CsB3O5 (Eg = 7.42 eV) is an insulator. Take the band gap of InSbMoO6 to be 2.9 eV. Another example is Bi2BrIO2, with a band gap of 1.86 eV. Sr0.5Rb0.5BiO3 is a metal, with no band gap. What is the band gap of Ba2TbBiO6? It is approximately 0.92 eV. The conduction band of TiO2 (rutile) lies 3.0 eV above its valence band. SrCuO2 is a semiconductor with a band gap of 1.42 eV. Ba2CaWO6 is a wide-gap material. Its band gap is 3.6 eV. Sr2CuO3 (Eg = 1.5 eV) is a semiconductor. The conduction band of HgSO4 lies around 4.13 eV above its valence band.